Measured properties

- ScAuSn (F-43m): Mean sound velocity (long-wavelength acoustic phonons) of unsubstituted ScAuSn, the x = 0 reference of Sc1-xLuxAuSn; it falls to 2191 m/s at x = 0.5 and 2217 m/s at x = 1: value (experimental) 2906 m/s
- InAs (F-43m): Longitudinal sound velocity along [111], sqrt((C11+2C12+4C44)/(3*density)), in In0.300Ga0.700As (70% of the In of InAs replaced by Ga); it rises with Ga content (uncertainty 15 m/s): value (experimental) 5033 m/s
- ScAuSn (F-43m): Mean sound velocity (long-wavelength acoustic phonons) with all of the Sc replaced by Lu, half-Heusler LuAuSn; down from 2906 m/s in ScAuSn: value (experimental) 2217 m/s